GaAs0.2Sb0.8 possesses a gap of about 0.68 eV. Hg3AsSe4I is a semiconductor. Its gap is around 2.13 eV. EuCuAs is a metal, with no gap. For OsAs2, the gap is 0.9 eV.